Table 9. Band gap of some solids
Material	$E_g$ (eV)
Lu2O3	5.5
Ce2TeO2	2.1